AuIn
Gap: 0 eV

Au₂Bi
Gap: 0 eV

KPAuSe₃
Gap: 1.93 eV

AuMn
Gap: 0 eV